Values from experiment

N2 (P63/mmc, 35.6 K): Latent heat absorbed when orientationally ordered cubic alpha-N2 (Pa-3, also described as P2_13) turns into hexagonal beta-N2 (P6_3/mmc) at about 35.6 K and low pressure: H(beta) minus H(alpha) per kg of nitrogen, positive meaning the cubic phase lies lower | lab-measured | value 8.2 kJ/kg